BaMg3SiN4 is a wide-gap material. Its band gap is 4.0 eV. YN has a band gap of about 1.5 eV. The band gap is 2.49 eV in C7H8N2O2, against 1.75 eV in Zr2.86N3.52O0.48. Sr3BiN is characterized by a band gap of around 0.89 eV. The conduction band of C22H22N2O2S2 lies 2.73 eV above its valence band.